Table 1. Bandgap of some solids
Material	Eg (eV)
Zn3In2S6	2.81
ZnLa2Se4	1.86
zinc oxide	3.35
K3Rb3Zn4Sn3Se13	2.6
Li0.8Zn0.2Ge1.8Ga0.2N3	3.54
Zn2NBr	3.28